Table 7. Band gap of some solids
Material	$E_g$ (eV)
Fe₂SiS₄	1.54
LiZnPS₄	3.38
Er₂Ti₂S₂O₅	1.94
Pd₁₆S₇	0
ZrS₃	2.1
BaCu₃GaS₄	2.2
Ba₃Zr₂S₇	1.28
LaFS0.51Se0.49	2.35
LiBa₂GaS₄	3.54
Cu₂PbGeS₄	1.55